Eg(Ca2.5Sr0.5Ti2O7) = 3.9 eV.

BaTi2O5's band gap is about 3.4 eV.

What is the band gap of Pb2Ti4O9F2? It is 3.0 eV.

The band gap of TiCo is 0 eV, as it is metallic.

Consider Cu3TiO4, which has a band gap of about 2.15 eV.

The band gap in BaLa2Ti3O10 amounts to around 3.33 eV.